For TlPb₂Br₃I₂, the band gap is approximately 2.53 eV.

For AuTl, the band gap is zero.

The band gap of Tl₂TeBr₆ is 2.06 eV.

The valence and conduction bands of Tl₂SiS₃ are separated by about 2.6 eV.